CsP(HO2)2 (P21/m) | measured | elastic constant C15 5.13 GPa